Indium(I) bromide is a semiconductor with a gap of 2.13 eV.

Take the gap of CsSn0.66Ge0.34Br3 to be 1.9 eV.

Potassium bromide (KBr) is known to have a gap of 7.4 eV.

$E_g$(nickel bromide) = 3.5 eV.